Some typical values of the forbidden gap are 3.22 eV for Ti0.9688V0.0312O2 and 3.21 eV for Ti0.995V0.005O2.